The conduction band of lithium hexathiohypodiphosphate lies 3.74 eV above its valence band. E_g(NaBa4Ge3S10Cl) = 3.49 eV. CFTS is characterized by a forbidden gap of 1.5 eV. Ba3GeS5 is a semiconductor. Its forbidden gap is about 3.0 eV. TaSSe is a metal, with no forbidden gap. RuS1.95 is a semiconductor with a forbidden gap of 1.36 eV.